BaS exhibits a gap of around 3.8 eV.

BaF2 is an insulator. Its gap is approximately 10.59 eV.

Another example is Ba2SnS5, with a gap of 2.38 eV.

Ba2PbO4 possesses a gap of about 1.7 eV.

Another example is Ba3Si6O12N2, with a gap of around 5.25 eV.

The gap of Ba3NaN is 0 eV, as it is metallic.